| formula | value [kJ/mol], experimental |
|---|---|
| C (R-3m, 298.15 K): Gibbs free energy (not enthalpy) of the transition from ordinary graphite to cubic diamond at 298.15 K and ambient pressure, G(diamond) minus G(graphite), per mole of C, +/-0.150; positive means diamond lies higher. The reference is ordinary (normally hexagonal) graphite, not pure rhombohedral graphite | 3.17 |